The band gap in Li2SnTeO6 amounts to around 4.0 eV.

Cu2ZnSiTe4 (E_g = 1.47 eV) is a semiconductor.

Consider CaTe, which has a band gap of 4.1 eV.

Hg3Te2UCl6 exhibits a band gap of 2.6 eV.